ThNCl is a wide-gap material. Its energy gap is approximately 3.79 eV.

The energy gap of Cs2SnI0.43Cl5.57 is 3.32 eV.

The energy gap of Na3Sn2ClF6 is 3.88 eV.

Consider La5As2S9Cl3, which has an energy gap of 2.87 eV.

For La3WO6Cl3, $E_g$ = 3.84 eV.

Cd4P2Cl3 ($E_g$ = 2.21 eV) is a semiconductor.

The conduction band of CsPb2Cl5 lies approximately 4.27 eV above its valence band.

SnCl2 has a 3.9 eV energy gap.

For NbCl5, $E_g$ = 2.7 eV.

CuTe2Cl is known to have an energy gap of about 1.2 eV.